[experimental] Fe2.59Al0.24O4 (Fd-3m): unit cell = a = 8.35 Å
[experimental] H4C3O (C2/c, 150 K): unit cell = 9.31 Å³ per atom
[experimental] Sr2CdP2 (Cmc21, 200 K): unit cell = c = 7.469 Å
[experimental] VTc (Pm-3m): unit cell = a = 3.025 Å, 13.84 Å³ per atom
[experimental] SmFe11Mo (I4/mmm): unit cell = a = 8.548 Å, c = 4.772 Å
[experimental] PrFe2Ge2 (I4/mmm): unit cell = a = 4.055 Å, c = 10.54 Å, 17.33 Å³ per atom
[experimental] SmPt2Si2 (P4/nmm, tetragonal CaBe2Ge2 type, 300 K): unit cell = a = 4.198 Å, c = 9.818 Å
[experimental] ScH3Br3N (P-1, 293 K): unit cell = 19.62 Å³ per atom
[experimental] KAgSe (P4/nmm): unit cell = a = 4.52 Å, c = 7.59 Å, 25.84 Å³ per atom
[experimental] MoPb2O5 (C2/m, powder): unit cell = a = 14.217 Å, b = 5.787 Å, c = 7.329 Å
[experimental] ZnS (F-43m, sphalerite (zinc blende)): unit cell = a = 5.409 Å
[experimental] Rb2Mg2W3O12 (P213, 296 K): unit cell = a = 10.766 Å, 16.42 Å³ per atom